composition & method & bulk modulus [GPa] \\
\hline
Ce2RhIn8 (P4/mmm, powder, tetragonal Ho2CoGa8 type, 295 K) & experiment & 71 \\
Cd2SiO4 (Fddd, 298 K) & experiment & 119 \\
ErVO4 (I41/amd) & experiment & 136 \\
SiC (F-43m, powder, 3C zinc blende) & experiment & 237 \\
Zn (P63/mmc, 295 K) & experiment & 68 \\
Np (Pnma, 295 K) & experiment & 118 \\
SrF2 (Fm-3m, 298 K) & experiment & 71 \\
Mg (P63/mmc, powder, hcp, 300 K) & experiment & 37 \\
Ba(TeO3)2 (Cmcm) & experiment & 88 \\
H2 (P63/mmc, 13.2 K) & experiment & 0.17 \\
Sm2Sn2O7 (Fd-3m, polycrystal) & experiment & 194 \\
Mg0.997Al1.998Cr0.002Zn0.003O4 (Fd-3m) & experiment & 192 \\
FePt(CN)6 (Fm-3m, powder) & experiment & 33 \\
Mn3Sn (P63/mmc, hexagonal kagome, antiferromagnetic, 300 K) & experiment & 64 \\
GdNbO4 (C2/c, powder) & experiment & 164 \\
Cr2CoO4 (Fd-3m, powder) & experiment & 209 \\
LaMnO3 (Pnma, powder, orthorhombic perovskite, 300 K) & experiment & 100 \\
FeS (P-62c, 300 K) & experiment & 73 \\
MgH2SO5 (C2/c) & experiment & 48 \\
NbAs (I41md, powder, tetragonal, 300 K) & experiment & 180 \\
Li2S (Fm-3m) & experiment & 41 \\
NbN (P63/mmc, powder, hexagonal epsilon-NbN) & experiment & 360 \\
FeHO2 (Pnma, powder) & experiment & 112 \\
Ar (Fm-3m) & experiment & 2.7 \\